BiSbTeSe2 (R-3m, in the basal plane) by measurement -> electronic permittivity 35
ZrNCl (R-3m, in the basal plane) by measurement -> electronic permittivity 5
Mg0.73Fe0.27O (Fm-3m, rocksalt solid solution, 295 K) by measurement -> electronic permittivity 3.65
Ta2NiS5 (Cmcm, orthorhombic Cmcm, along a) by measurement -> electronic permittivity 22